VC0.5 is a metallic conductor, and has no bandgap. For ScV0.6P0.4O4, $E_g$ = 3.2 eV. ZrV₂O₇ has a 2.05 eV bandgap. The bandgap of V₂GeC is 0 eV, as it is metallic.